Zr0.75Nb0.25B2 is a metallic conductor, and has no band gap. The band gap in BaZr0.92Fe0.08O3 amounts to 3.2 eV.